The band gap of YNbO₄ is 4.4 eV. Pt₃Y₇ is a metal, with no band gap. How wide is the band gap in Cu₃YSe₃? It's about 0.88 eV. What is the band gap of YOs₃B₂? It has none, as it is a metal. For YPdBi, the band gap is around 0.1 eV. What is the band gap of Y₂C? It has none, as it is a metal. Bi1.5Sb0.5YO4Cl is a semiconductor whose band gap is 2.1 eV. YGe has no band gap: it is a metal. Pb₃Y is a metal ($E_g$ = 0 eV). The valence and conduction bands of Y₃Sc₂Al₃O₁₂ are separated by 6.0 eV.